Bandgap
- YbGa₅Co: 0 eV
- CoTa₃S₆: 0 eV